Measured properties

## Cs2MgP4H8O16 (P-1, 173 K)
Measured results
unit cell: 12.67 Å³ per atom

## Mg2Sn (Fm-3m)
Measured results
unit cell: a = 6.759 Å, 25.73 Å³ per atom

## RbSO2F (P21/m)
Measured results
unit cell: a = 7.175 Å, b = 5.859 Å, c = 4.842 Å

## Zn2P2H7CN5O8 (P21/c, 293 K)
Measured results
unit cell: 10.03 Å³ per atom

## H2C3N3Cl3 (P21/c, 173 K)
Measured results
unit cell: 15.32 Å³ per atom

## KB3H8 (Cmcm, 298 K)
Measured results
unit cell: a = 7.426 Å, b = 8.081 Å, c = 8.196 Å, 10.25 Å³ per atom

## CsCdCl3 (P63/mmc)
Measured results
unit cell: a = 7.403 Å, c = 18.406 Å

## Sc2GaB2Rh5 (P4/mbm)
Measured results
unit cell: a = 9.253 Å, c = 3.05 Å, 13.06 Å³ per atom